How wide is the band gap in SrZnGeS4? It's 3.63 eV.

Sulphur (S)'s band gap is around 2.6 eV.

RbCu2VS4 has a 1.45 eV band gap.

Nd4(GeS4)3 is a semiconductor with a band gap of approximately 2.62 eV.

Pb10Ag3Sb11S28 is a semiconductor whose band gap is 1.39 eV.

With a band gap of 1.2 eV, RuAsS is a semiconductor.

PbSb2S4 is a semiconductor whose band gap is around 1.13 eV.

KEuSiS4 is a semiconductor whose band gap is 1.72 eV.

K3Ta2AsS11 is characterized by a band gap of approximately 2.21 eV.

It takes approximately 1.95 eV to lift an electron across the band gap of SnS1.76Se0.24.